| Crystal | Eg (eV) |
|---|---|
| RbEuAsS3 | 2.0 |
| Rb2TiCu2S4 | 2.19 |
| RbZn4As3 | 0.58 |
| Rb1.54Cu0.77Ti7.23O16 | 2.35 |
| RbBiGeS4 | 2.23 |
| RbPbPSe4 | 2.07 |
| Rb4CuSb2Cl12 | 0.9 |
| Rb2AgPS4 | 2.6 |
| rubidium iodide (RbI) | 6.1 |
| Rb2ZrCl4Br2 | 3.78 |